RhBe2
Band-gap energy: 0 eV

rhodium ditelluride
Band-gap energy: 0 eV

LaRhSi
Band-gap energy: 0 eV

CeRh2
Band-gap energy: 0 eV

rhodium(III) iodide
Band-gap energy: 1.2 eV

RhY3
Band-gap energy: 0 eV